Al₂Pt is a metal ($E_g$ = 0 eV). SmPt₂Si₂ is metallic, so its band gap is 0 eV. PrO₂ is a semiconductor with a band gap of about 2.0 eV. $E_g$(PrFeO₃) = 1.99 eV.